SrCsFe4As4 is a metallic conductor, and has no band gap.

For RuPAs, the band gap is around 0.8 eV.

For AgHgAsS3, $E_g$ = 1.9 eV.

LaPd2As2 has a band gap of 0 eV. It is a metal.

Another example is ZnGeAs2, with a band gap of 1.15 eV.

SrOs4As12 has no band gap: it is a metal.

$E_g$(As0.72P0.28) = 0.17 eV.

The band gap of UAs2 is 0 eV, as it is metallic.

RbFe2As2 is a metallic conductor, and has no band gap.

For Rb7NbAs4, the band gap is around 1.8 eV.